composition, source, elastic constant C35 [GPa]
NaAl(SiO3)2 (C2/c), experimental, 28